Some typical values of the band gap are 1.26 eV for Cu2GeS1.2Se1.8 and 2.62 eV for Na₆Cd₇S₁₀.